Ba2CdTeO6 ($E_g$ = 3.3 eV) is a wide-gap material.

What is the band gap of Cd0.908Zn0.092Te? It is 1.56 eV.

Cu2CdSnS4 is a semiconductor with a band gap of 1.38 eV.

Na6CdS4 is known to have a band gap of 2.92 eV.